Experimental results

FeSi (P213): Approximate Ru content of Fe1-xRuxSi at which the charge gap, after falling to a minimum at 6% Ru, climbs back past the value of pure FeSi | lab-measured | value 15 % of Fe replaced by Ru